{"formula": "FeGe (P6/mmm): Néel temperature of hexagonal FeGe: on cooling, the paramagnet orders as a collinear A-type antiferromagnet, with Fe spins along c, parallel within each kagome plane and alternating in sign from one plane to the next", "source": "lab-measured", "value [K]": 410.3}
{"formula": "Na2IrO3 (C2/m, polycrystal): Magnetic ordering temperature from susceptibility with 20% of the Ir replaced by Ru, down from 14.7 K undoped; the authors call the order antiferromagnetic, later work finds spin-glass freezing", "source": "lab-measured", "value [K]": 6}
{"formula": "SrCoO3 (Pm-3m): Curie temperature, below which the Co spins order parallel (ferromagnetic metal)", "source": "lab-measured", "value [K]": 280}
{"formula": "Mn5Si3 (P63/mcm, polycrystal): Upper magnetic transition temperature of Mn2Fe3Si3, with 60% of Mn replaced by Fe, whose order the source assigns as antiferromagnetic (100 K without Fe)", "source": "lab-measured", "value [K]": 244}
{"formula": "MnPt3 (Pm-3m): Curie temperature of stoichiometric chemically ordered MnPt3: ferromagnetic (Mn spins parallel) below this temperature", "source": "lab-measured", "value [K]": 380}
{"formula": "Pt (Fm-3m): Melting temperature of platinum under a pressure of 68 ± 5 GPa (±140 K), up from 2041 K at ambient pressure", "source": "lab-measured", "value [K]": 4060}
{"formula": "EuGa4 (I4/mmm): Néel temperature (antiferromagnetic order of Eu) with 50% of the Ga in EuGa4 replaced by Al, as site-ordered EuGa2Al2", "source": "lab-measured", "value [K]": 19}
{"formula": "Sr3NbFe3(SiO7)2 (P321, polycrystal): Néel temperature of Sr3NbFe3Si2O14, the transition on cooling from the paramagnet to antiferromagnetic (spiral) order of the Fe3+ moments", "source": "lab-measured", "value [K]": 25}
{"formula": "GdMnSi (P4/nmm): Curie temperature of ferromagnetic order in GdFeSi, the x = 1 end of GdMn1-xFexSi with all Mn replaced by Fe", "source": "lab-measured", "value [K]": 118}
{"formula": "Mn3Ge (P63/mmc): Temperature of the spin-reorientation transition within the antiferromagnetic state of Mn-deficient Mn2.94Ge, a transition absent in Mn-rich Mn3.20Ge (approximate)", "source": "lab-measured", "value [K]": 114}
{"formula": "MnP (Pnma, film, 100 nm): Onset temperature, on cooling, of the ferromagnetic to helical (screw) transition in a polycrystalline MnP nanorod film about 100 nm thick on Si(100); approximate. The helical phase is fully established only below about 50 K, the bulk transition temperature; the authors ascribe the higher onset to the nanorod shape", "source": "lab-measured", "value [K]": 100}
{"formula": "FeBr2 (P-3m1): Exchange constant J3/kB between third-neighbour Fe spins within a layer, from a fit of measured spin waves with three in-layer neighbour shells; effective S = 1, energy per pair -J(SxSx + SySy + SzSz/0.78), so negative favours antiparallel spins", "source": "lab-measured", "value [K]": -1}
{"formula": "Al(FeB)2 (Cmmm): Ferromagnetic Curie temperature with Mn on 21% of the Fe sites, down from 275 K without Mn", "source": "lab-measured", "value [K]": 220}
{"formula": "Sr(FeAs)2 (I4/mmm): Temperature at which antiferromagnetic (spin-density-wave) order appears on cooling SrFe2As2 at 2.5 GPa, lowered from 205 K at ambient pressure", "source": "lab-measured", "value [K]": 160}
{"formula": "GaFe3 (Pm-3m, polycrystal): Curie temperature (ferro- or ferrimagnetic to paramagnetic) of fcc L12-type Fe3Ga with about a third of the Fe replaced by Mn, Fe51Mn26Ga23", "source": "lab-measured", "value [K]": 736}
{"formula": "Fe2O3 (R-3c): Néel temperature of hematite: paramagnetic above it, antiferromagnetic below it, with Fe spins parallel within each (001) basal plane and alternating in sign along [001]", "source": "lab-measured", "value [K]": 955}
{"formula": "MnS2 (Pa-3): Neel temperature of MnS2, at which a first-order transition takes the paramagnet to collinear type-III antiferromagnetic order on the fcc Mn lattice on cooling", "source": "lab-measured", "value [K]": 48}
{"formula": "FeNi3 (Pm-3m): Experimental chemical order-disorder transition temperature of FeNi3, above which the ordered L12 phase (Pm-3m) becomes the disordered fcc solid solution (Fm-3m)", "source": "lab-measured", "value [K]": 790}
{"formula": "MnSb (P63/mmc, powder): Curie temperature (ferromagnetic order) of nominally stoichiometric MnSb, the highest reported; interstitial Mn lowers it", "source": "lab-measured", "value [K]": 587}
{"formula": "Ti (P63/mmc): Temperature of the structural transition of Ti from hcp (alpha, stable below) to bcc (beta, stable above) at ambient pressure, on warming, extrapolated to zero rate (the reverse transition on cooling is at 1160 K)", "source": "lab-measured", "value [K]": 1168}
{"formula": "Mn2AlV (Fm-3m): Curie temperature (ferrimagnetic order) of bulk Mn2VGa, that is Mn2VAl with all its Al replaced by Ga; a separate study gives 768 K for Ga-free bulk Mn2VAl", "source": "lab-measured", "value [K]": 783}
{"formula": "Sr(CoAs)2 (I4/mmm): Néel temperature of the antiferromagnetic order induced by replacing 25% of Co with Ni (undoped SrCo2As2 does not order)", "source": "lab-measured", "value [K]": 3.08}
{"formula": "CrSb (P63/mmc, film): Lower bound on the ferromagnetic Curie temperature of CrSb grown in the zinc-blende structure instead of the NiAs type (remanent magnetization persists beyond this temperature)", "source": "lab-measured", "value [K]": 400}
{"formula": "InSb (F-43m, film): Ferromagnetic Curie temperature of InSb with 5% of the In replaced by Fe", "source": "lab-measured", "value [K]": 60}
{"formula": "FeGe (P213, polycrystal): Magnetic ordering temperature of cubic FeGe with 60% of the Fe replaced by Co (Fe0.4Co0.6Ge), the composition at which the helical order becomes ferromagnetic", "source": "lab-measured", "value [K]": 140}
{"formula": "Fe2SiO4 (Fd-3m, powder): Neel temperature (the upper of two antiferromagnetic transitions; the lower is at 6.2 K) of the spinel with all Si of Fe2SiO4 replaced by Ge (Fe2GeO4, x = 1)", "source": "lab-measured", "value [K]": 7.9}
{"formula": "V2ZnO4 (I41/amd): Upper bound on the temperature of the spin-glass-like magnetisation cusp in ZnV2O4 with 5% or 10% of the V replaced by Cr (the cusp lies below this value); it replaces the long-range magnetic order of undoped ZnV2O4 (TN about 41 K), and the structural transition (about 57 K undoped) disappears", "source": "lab-measured", "value [K]": 20}
{"formula": "Ca3(CoO3)2 (R-3c, powder): Approximate ferrimagnetic ordering temperature of Ca3Co1.97Ir0.03O6, with 1.5% of the Co replaced by Ir, the same as in undoped Ca3Co2O6", "source": "lab-measured", "value [K]": 25}
{"formula": "Te2Mo (P21/m): Temperature at which the stacking transition from orthorhombic Td into monoclinic 1T' begins on warming, in MoTe2 with about 54% of the Mo replaced by W", "source": "lab-measured", "value [K]": 460}
{"formula": "CrAgSe2 (R3m): Néel temperature, below which the Cr spins order antiferromagnetically (nearly ferromagnetic planes with a long-period in-plane cycloid, alternating in sign from plane to plane along c)", "source": "lab-measured", "value [K]": 32}
{"formula": "MnPS3 (C2/m, powder): Néel temperature (antiferromagnetic order) of MnPS3 with 25% of the Mn replaced by Co; Co lowers it from the undoped value, and this is the minimum across the Mn-Co series", "source": "lab-measured", "value [K]": 36}
{"formula": "Mn2AlB2 (Cmmm): Upper Curie temperature (a ferromagnetic component appears on cooling the antiferromagnet) with 69% of the Mn replaced by Fe", "source": "lab-measured", "value [K]": 205}